Some typical values of the band gap are 1.89 eV for In0.8Ga1.2HgSe4, 4.15 eV for Li₃GaN₂, 9.8 eV for GaF₃ and 2.2 eV for ZnGa₂Se₄.